What is the bandgap of BaCrO4? It is 2.63 eV. Zn0.24Ga0.76N0.76O0.24 and AlSnBO4 have bandgaps of 2.78 and 3.73 eV, respectively. Eu4O4Se3 has a 1.26 eV bandgap.